As measured, LuBO3 (R-3c) is found to have a unit cell of a = 4.915 Å, c = 16.212 Å, 11.31 Å³ per atom.
As measured, PdAsS (P213) is found to have a unit cell of a = 5.949 Å.
VIr3 (Pm-3m) was studied experimentally, and its unit cell equals a = 3.81 Å, 13.83 Å³ per atom.
As measured, NiFe1.2Al0.8O4 (Fd-3m) is found to have a unit cell of a = 8.235 Å.
As measured, YbAl3 (Pm-3m, powder) is found to have a unit cell of a = 4.204 Å.
As measured, NiPtSi (P-62m) is found to have a unit cell of a = 6.221 Å, c = 3.422 Å.
As measured, KCrP2S7 (C2) is found to have a unit cell of 23.16 Å³ per atom.
As measured, NdOF (R-3m) is found to have a unit cell of a = 3.95 Å, c = 19.628 Å, 14.74 Å³ per atom.
U2SbN2 (I4/mmm) was studied experimentally, and its unit cell equals a = 3.893 Å, c = 12.319 Å, 18.67 Å³ per atom.
LaRuSi3 (I4mm, powder, tetragonal BaNiSn3 type) was studied experimentally, and its unit cell equals a = 4.26 Å, c = 9.938 Å.
CuH8C4N2O2F2 (P21/c, 298 K) was studied experimentally, and its unit cell equals 9.85 Å³ per atom.
As measured, CsSbTeO6 (Fd-3m) is found to have a unit cell of a = 10.191 Å.
TbIrGe2 (Immm, powder, orthorhombic YIrGe2-type) was studied experimentally, and its unit cell equals a = 4.271 Å, b = 15.985 Å, c = 8.833 Å.
As measured, CaMgB2O5 (P21/c) is found to have a unit cell of 10.21 Å³ per atom.
As measured, Co3Mo (P63/mmc) is found to have a unit cell of a = 5.125 Å, c = 4.113 Å.
C6HO6N3Br2 (C2, 296 K) was studied experimentally, and its unit cell equals 14.61 Å³ per atom.
Cs3SrBiP4O14 (P212121, 293 K) was studied experimentally, and its unit cell equals a = 9.398 Å, b = 9.628 Å, c = 17.655 Å, 17.36 Å³ per atom.
As measured, BaPS3 (P21/c) is found to have a unit cell of 25.44 Å³ per atom.
As measured, TmH6C3O9 (P-1, 295 K) is found to have a unit cell of 10.06 Å³ per atom.
NaAuC2O3N6H6S4 (P-1, 90 K) was studied experimentally, and its unit cell equals 13.53 Å³ per atom.
As measured, Na2Ca3Si3O10 (C2/c) is found to have a unit cell of 13.76 Å³ per atom.
Ce(Sb3Ru)4 (Im-3) was studied experimentally, and its unit cell equals a = 9.272 Å.
As measured, B6Pb3O11F2 (P21, 293 K) is found to have a unit cell of 11.32 Å³ per atom.
As measured, Pr2FeCoO6 (Pnma) is found to have a unit cell of b = 7.702 Å.
As measured, BaGd2ZnO5 (Pnma) is found to have a unit cell of a = 12.497 Å, b = 5.776 Å, c = 7.16 Å, 14.36 Å³ per atom.
As measured, KSnC2O4F (P21/c, 273 K) is found to have a unit cell of 15.36 Å³ per atom.
K2C3O5N4 (P21/c, 296 K) was studied experimentally, and its unit cell equals 13.35 Å³ per atom.
As measured, H2C2O (P-1, 226 K) is found to have a unit cell of 10.77 Å³ per atom.
Ca(OH)2 (P-3m1, powder, trigonal portlandite) was studied experimentally, and its unit cell equals a = 3.592 Å, c = 4.921 Å.
C36H22Br3N10 (P-1, 293 K) was studied experimentally, and its unit cell equals 12.88 Å³ per atom.
As measured, C2H4ON2 (C2/c, 100 K) is found to have a unit cell of 8.65 Å³ per atom.
As measured, H3C4S4NO4 (P21/c, 180 K) is found to have a unit cell of 13.06 Å³ per atom.